SrCo₂Al₉ is a metallic conductor, and has no bandgap.

For Al(FeB)₂, the bandgap is zero.

For MnAl₃, the bandgap is zero.

CuAlCl₄ is a wide-gap material whose bandgap is 4.39 eV.

Al has a bandgap of 0 eV. It is a metal.

The bandgap of Co₂CrAl is 0 eV, as it is metallic.

NiAl₃ is a metallic conductor, and has no bandgap.

For CuAlGaO₄, the bandgap is around 1.87 eV.

AlNb₂ is a metal ($E_g$ = 0 eV).

How wide is the bandgap in Y₄AlSiNO₈? It's 4.56 eV.